| Material | Bandgap (eV) |
|---|---|
| BaBiTe3 | 0.26 |
| Ba2GaSe4 | 1.63 |
| BaCoSO | 1.3 |
| Ba3NaN | 0 |
| BaZr0.9999Bi0.0001O3 | 4.9 |
| Ba2AsSbSe5 | 1.43 |
| BaNbO2N | 1.7 |
| Ba2WO5 | 3.9 |
| BaMoO4 | 4.43 |
| BaZr0.84Fe0.16O3 | 3.0 |